compound, source, unit cell
BaFe2P2 (I4/mmm), experimental, a = 3.84 Å
NdAl2Ge2 (P-3m1), experimental, "a = 4.27 Å, c = 6.83 Å, 21.6 Å³ per atom"
"Sr0.066Bi2Se2.63S0.36 (R-3m, 295 K)", experimental, "a = 4.13 Å, c = 28.52 Å"
YVO3 (Pnma), experimental, c = 5.28 Å